Band-gap energy
- BaZnSnS4: 3.25 eV
- CuV2S4: 0 eV
- Er3GaS6: 3.08 eV
- PdS: 1.6 eV
- CuBiSCl2: 1.44 eV
- Tl3AsS4: 1.8 eV